Ba2Sb2O2S3 exhibits a band gap of 2.78 eV.

TmNiSb has a 0.26 eV band gap.

MnCuSb is a metal, with no band gap.

EuPd2Sb2 has a band gap of 0 eV. It is a metal.